Pm is a metal, with no band gap. Pd1.5Te2 is metallic, so its band gap is 0 eV. UPdSn is a metal, with no band gap. LaPd₃ is a metal (Eg = 0 eV). CuPd is metallic, so its band gap is 0 eV. The band gap in yttrium palladium bismuthide (YPdBi) amounts to about 0.1 eV.